CuBr
Band gap: 2.99 eV

CrBr₃
Band gap: 1.48 eV

C₁₆H₂₄Br₂Cl₂CuN₂
Band gap: 2.09 eV

GdBrH₂
Band gap: 2.66 eV

V₆C₅
Band gap: 0 eV

CF0.5
Band gap: 2.2 eV

C₂RhU₂
Band gap: 0 eV

Al₄SiC₄
Band gap: 2.5 eV

AgCNO
Band gap: 4.0 eV

C (diamond)
Band gap: 5.47 eV